How wide is the bandgap in CdMoTeO6? It's 3.59 eV. Gd3Sc2Ga3O12 is known to have a bandgap of around 6.4 eV. For LaTa3O9, the bandgap is 3.87 eV. Cu(OH)Cl has a 2.4 eV bandgap.